[measured] CsNdNb2O7 (Pmc21, ceramic, n=2 Dion-Jacobson layered perovskite, polar orthorhombic P21am, 300 K): static permittivity = 55
[measured] BaTi4O9 (Pmmn, polycrystal): static permittivity = 38
[measured] Ca2MgSi2O7 (P-421m, in the basal plane, 295 K): static permittivity = 11.7
[measured] Fe2O3 (R-3c, in the basal plane): static permittivity = 24.1
[measured] Sr2TiO4 (I4/mmm, ceramic, tetragonal Ruddlesden-Popper n=1): static permittivity = 39.41
[measured] BaSn(GeO3)3 (P-6c2, powder): static permittivity = 8.53
[measured] Sc0.20Al0.80N (P63mc, wurtzite, along c, 300 K): static permittivity = 15
[measured] GaS (P63/mmc, in the basal plane, 295 K): static permittivity = 10.6
[measured] La2O3 (Ia-3, film): static permittivity = 17
[measured] Sr2ZnTeO6 (C2/m, powder): static permittivity = 14.1
[measured] GaPO4 (P3121, in the basal plane, 293 K): static permittivity = 6.2
[measured] CaCO3 (Pnma, powder): static permittivity = 8.18
[measured] Ba0.4Sr0.6TiO3 (Pm-3m): static permittivity = 990
[measured] SnO2 (P42/mnm, in the basal plane): static permittivity = 13.5
[measured] TbMnO3 (Pnma, along a, 5 K): static permittivity = 15.91
[measured] YVO4 (I41/amd, in the basal plane, for an electric field perpendicular to the optical axis, between 13 and 80 K, by microwave dielectric resonance, on a single crystal): static permittivity = 9.32
[measured] Ba2HoNbCe0.018O6.036 (Fm-3m): static permittivity = 38
[measured] AgNbO3 (Pbcm, powder): static permittivity = 120
[measured] Y2O3 (Ia-3, film, 20 nm, cubic (bixbyite)): static permittivity = 11
[measured] Ba2TbNbCe0.036O6.072 (I4/m, 96% dense): static permittivity = 37.6
[measured] Ba2Sr3Nb4O15 (P-3m1): static permittivity = 50.6
[measured] PbCO3 (Pnma, powder, 288 K): static permittivity = 18.6
[measured] LaF3 (P-3c1, along c): static permittivity = 12.6
[measured] LaScO3 (Pnma, film, orthorhombic perovskite, 300 K): static permittivity = 28
[measured] Sr5Ta3.5Nb0.5O15 (P-3m1): static permittivity = 33.3
[measured] BaBrI (Pnma, orthorhombic): static permittivity = 9.93
[measured] Te (P3221, in the basal plane): static permittivity = 33
[measured] YbVO4 (I41/amd, polycrystal): static permittivity = 12.3
[measured] Mg2Ge (Fm-3m): static permittivity = 21.7
[measured] Ca2ZnSi2O7 (P-421m, in the basal plane): static permittivity = 12.03
[measured] CuAlO2 (R-3m, along c): static permittivity = 5.5
[measured] TbMnO3 (Pnma, along c, 5 K): static permittivity = 19.85